Measured properties

[experimental] MnPt5P (P4/mmm, powder, for Mn, 9 K): ordered moment = 3.051 μB
[experimental] RhSnU (P-62m, by neutron scattering, for U): ordered moment = 2.1 μB
[experimental] HoB2C2 (P4/mbm, below 4.5 K, by neutron diffraction, on a powder, for Ho): ordered moment = 6.4 μB
[experimental] BaCoSO (Cmcm, at 3.5 K, by neutron diffraction, on a powder, for Co): ordered moment = 2.75 μB
[experimental] K1.7Fe4O7H0.3 (P-31m, for Fe, 4 K): ordered moment = 3.97 μB
[experimental] YbMn6Sn6 (P6/mmm, powder, for Mn, 2 K): ordered moment = 2.35 μB
[experimental] CeCoSi (P4/nmm, powder, tetragonal CeFeSi type, for Ce, 1.7 K): ordered moment = 0.37 μB
[experimental] CoBr2 (P-3m1, for Co): ordered moment = 2.8 μB
[experimental] NdMnAsO (P4/nmm, powder, tetragonal ZrCuSiAs type, for Mn, 2 K): ordered moment = 3.54 μB
[experimental] Cu(NCS)2 (P-1, powder, triclinic chain structure, for Cu, 1.4 K): ordered moment = 0.3 μB
[experimental] BaMnF4 (Cmc21, for Mn): ordered moment = 4.8 μB
[experimental] Sr2CoGe2O7 (P-421m, powder, for Co, 2.5 K): ordered moment = 2.81 μB